The bandgap in trilithium vanadate amounts to 3.87 eV. The bandgap in lithium iron(III) diphosphate (LiFeP₂O₇) amounts to 2.58 eV.